Laboratory data

[measured] YSnPd2 (Fm-3m, polycrystal): Relative rate at which the superconducting transition temperature of YPd2Sn falls under hydrostatic pressure, -dlnTc/dP (a positive number means Tc decreases as pressure rises); linear fit from 0 to about 20 kbar, uncertainty 0.43e-6 per bar, with Tc = 4.92 K at ambient pressure (dTc/dP = -0.226 K/GPa): value = 4.61 1e-6 1/bar